Reported measurements

- CdTe (F-43m, 4 K): Initial rise of the band gap with Zn fraction x in Cd1-xZnxTe at 4 K: linear coefficient of the fit Eg = 1.606 + 0.520x + 0.254x^2 eV to crystals with x = 0 to 0.06 (positive means Zn widens the gap): value (experimental) 0.52 eV per unit x